The valence and conduction bands of RbPb2Cl2Br3 are separated by around 3.62 eV. What is the band gap of RbWTaO6? It is 3.8 eV.